| Material | Bandgap (eV) |
|---|---|
| CoSc | 0 |
| Y₂Co₁₇ | 0 |
| Ti₂Co | 0 |
| CoHf₂ | 0 |
| lithium cobalt(II) phosphate | 4.6 |
| Zr₂Co | 0 |
| U₃Sb₄Co₃ | 0 |
| Co₃Sn₂S₂ | 0 |
| Co(SiP)₃ | 1.46 |
| Co0.3333TiS2 | 0 |